For Nb₃Pt, the band gap is zero. SbNbO₄ is characterized by a band gap of approximately 3.1 eV. The conduction band of Ag₂Nb₄O₁₁ lies approximately 3.1 eV above its valence band. Nb0.6Ru0.4 is a metal, with no band gap.